PbCl₂ is a wide-gap material. Its energy gap is around 4.88 eV.

What is the energy gap of PbVO₃Cl? It is 2.25 eV.